CsLi0.2W1.8O6
Bandgap: 3.5 eV

CsGaSe₃
Bandgap: 2.17 eV

CsPbPSe₄
Bandgap: 2.08 eV

CsZnHoTe₃
Bandgap: 2.12 eV